Researchers measured KMnH4Cl3O2 (P-1) and found that its unit cell is 16.09 Å³ per atom.
When NdRhZn (Pnma) is measured, the unit cell is a = 7.247 Å, b = 4.002 Å, c = 16.359 Å.
Researchers measured TiO (C2/m) and found that its unit cell is c = 5.85 Å.
When ReB4 (P63/mmc, powder, hexagonal, puckered boron layers linked by B2 dumbbells, 300 K) is measured, the unit cell is a = 2.93 Å, c = 10.815 Å.